Experimental results

Researchers measured C20H10F7NO6S4 (P-1) and found that its melting point is 520 K.
When Gd6Ru2In (Immm, polycrystal) is measured, the melting point is 1140 K.
When GaI3 (P21/c) is measured, the melting point is 485.1 K.
When Cd3As2 (Fm-3m) is measured, the melting point is 994.1 K.
When Gd26Ru8In9 (P4/mbm, polycrystal) is measured, the melting point is 1214 K.
Researchers measured GeSe2 (P21/c) and found that its melting point is 1009 K.
When PtSi (Pnma) is measured, the melting point is 1502 K.
When ErZn (Pm-3m) is measured, the melting point is 1398 K.
When Sr (Im-3m) is measured, the melting point is 1045 K.
When NH4HF2 (Pmna) is measured, the melting point is 399 K.
Researchers measured WB (Cmcm) and found that its melting point is 2928 K.
Researchers measured Pr (Im-3m, polycrystal) and found that its melting point is 1208 K.
When C22H2F10O2S3 (P-1) is measured, the melting point is 487 K.
Researchers measured AsI3 (P3212) and found that its melting point is 414 K.
When CsPbBr3 (Pm-3m, powder) is measured, the melting point is 840 K.
Researchers measured NdMg3 (Fm-3m) and found that its melting point is 1053 K.